| Material | E_g (eV) |
|---|---|
| BiRhO₃ | 1.3 |
| Cs3Sb1.86Bi0.14Cl9 | 2.88 |
| Bi₂InNbO₇ | 2.7 |
| Bi₃SbO₇ | 2.71 |
| dysprosium monobismuthide (DyBi) | 0 |
| bismuth selenide | 0.27 |
| BiPdSe | 0 |
| bismuth iridate (Bi₂Ir₂O₇) | 0 |
| Mg3Sb1.5Bi0.5 | 0.28 |
| Bi(BO₂)₃ | 4.55 |